Band gap
- VNi2Al: 0 eV
- HoNiSb: 0.15 eV
- Ni3Ga: 0 eV
- Ta2NiS5: 0.27 eV
- CeNi: 0 eV
- YNi2B2C: 0 eV
- Ni12P5: 0 eV
- La3Ni4P4O2: 0 eV
- U3Bi4Ni3: 0.1 eV
- CsNiCl3: 3.51 eV